As measured, CsMoO2F3 (Imma) is found to have a unit cell of a = 5.492 Å, b = 6.457 Å, c = 14.124 Å, 17.89 Å³ per atom. As measured, CuH5C2IN (P6222, 113 K) is found to have a unit cell of a = 17.594 Å, c = 7.337 Å, 16.39 Å³ per atom. As measured, Sb2Te2.8Se0.2 (R-3m, rhombohedral tetradymite, hexagonal setting, 300 K) is found to have a unit cell of a = 4.24 Å, c = 30.313 Å. As measured, VClO (Pmmn, powder) is found to have a unit cell of b = 3.766 Å. As measured, CuH8C6N4 (Fdd2, 296 K) is found to have a unit cell of a = 15.836 Å, b = 24.736 Å, c = 7.948 Å, 10.24 Å³ per atom. Tm(OH)2Cl (P21/m, 140 K) was studied experimentally, and its unit cell equals a = 6.214 Å, b = 3.58 Å, c = 6.572 Å. As measured, K0.30Na0.70NbO3 (R3c, 100 K) is found to have a unit cell of a = 5.592 Å, c = 13.843 Å. Mg2Mn(PO4)2 (P21/c, powder) was studied experimentally, and its unit cell equals b = 8.341 Å.